What is the band gap of CaGe3? It has none, as it is a metal. Tl4GeS4 has a 2.1 eV band gap. K4GeP4S12 has a band gap of 3.0 eV. Germanium diarsenide is a semiconductor. Its band gap is about 1.06 eV.